The conduction band of Zn0.07Ga0.93N0.93O0.07 lies about 2.89 eV above its valence band. What is the band gap of TaON (P21/c)? It is around 2.4 eV. Nb2O5 has a 3.4 eV band gap. Li2MnO3 is a semiconductor with a band gap of 2.17 eV.